SbSeI possesses a band gap of 1.7 eV. NaSb3F10 is a wide-gap material. Its band gap is around 5.0 eV. The band gap of PbBi0.4Sb1.6Te4 is 0.16 eV. Another example is Sb2S3, with a band gap of around 1.7 eV. LaAgSb2 has no band gap: it is a metal. Yb(MnSb)2 is known to have a band gap of 0.4 eV. Mg(SbO3)2 is known to have a band gap of 4.05 eV. Mg3Sb1.2Bi0.8 is a narrow-gap material whose band gap is 0.24 eV. CoSb3 is characterized by a band gap of 0.23 eV. TaSb2 has no band gap: it is a metal.